The band gap is 5.01 eV for Be0.6Zn0.4O and 3.64 eV for Zn0.59Be0.41Se.